What is the bandgap of strontium monoselenide? It is about 3.81 eV. For HfS1.6Se0.4, Eg = 1.73 eV. Ga0.90In0.10Se possesses a bandgap of about 1.92 eV. The accepted value for the bandgap of Cu2.06Zn1.02Ge0.57Si0.41Se4 is 1.54 eV.